Task: give the experimental result for YSi2 (P6/mmm).
Answer: unit cell a = 3.83 Å, c = 4.14 Å, 17.53 Å³ per atom

Task: give the experimental result for K2Ni2(SO4)3 (P213, cubic langbeinite, 301 K).
Answer: unit cell a = 9.836 Å